| Material | $E_g$ (eV) |
|---|---|
| LiSi2N3 | 6.4 |
| LiPd2Ge | 0 |
| Li2SnTeO6 | 4.0 |
| K0.8Ti1.73Li0.27O4 | 3.79 |
| LiIO3 | 4.37 |
| LiEuAsS3 | 2.0 |